Some typical values of the band gap are 0.92 eV for zinc diarsenide, 1.38 eV for Pb14As6S23, 0.9 eV for AgAsSe2, 1.8 eV for Rb7NbAs4, 2.0 eV for RbEuAsS3, 0 eV for CrAsRh, 0.9 eV for OsAs2, 0.17 eV for As0.72P0.28, 0 eV for Sn4As3 and 1.7 eV for zinc silicon arsenide (ZnSiAs2).